Laboratory data

CuRh2Se4 (Fd-3m, ceramic, cubic spinel) was studied experimentally, and its unit cell equals a = 10.27 Å.